Some typical values of the band gap are 3.0 eV for CsHgBr3 and 2.47 eV for CsInSn2S6.